Some typical values of the bandgap are 1.5 eV for Tl2S5, 1.05 eV for PbSnS2, 2.35 eV for Eu2ZnGe2S6O, 1.25 eV for RuS1.90, 3.88 eV for Li6PS5Cl, 3.93 eV for Na2Ga2SiS6, 1.8 eV for BaCeCuS3, 2.77 eV for BaHgSnS4, 1.94 eV for SrNdCuS3 and 3.9 eV for Li2ZnSiS4.